E_g(Cu2MgSiS4) = 3.2 eV. Ag2SrSiS4 is characterized by a band gap of 2.08 eV. The valence and conduction bands of MgY2S4 are separated by 2.38 eV. For CuS2, the band gap is zero. It takes 3.1 eV to lift an electron across the band gap of ZnS0.7O0.3. The valence and conduction bands of Er2S3 are separated by 2.58 eV.